| Compound | $E_g$ (eV) |
|---|---|
| UBe13 | 0 |
| UB12 | 0 |
| URhSi | 0 |
| UGe3 | 0 |
| URh2Ge2 | 0 |
| U2Pd2In | 0 |
| AlPtU | 0 |
| U6Ni | 0 |
| URhGa | 0 |
| UPt5 | 0 |